YRh4B4 is a metallic conductor, and has no band gap.

TiRh is a metal ($E_g$ = 0 eV).

LaRh2As2 has a band gap of 0 eV. It is a metal.

Rhodium diarsenide ($E_g$ = 1.15 eV) is a semiconductor.